BaCoSO
Band-gap energy: 1.3 eV

Ba3LaNb3O12
Band-gap energy: 4.07 eV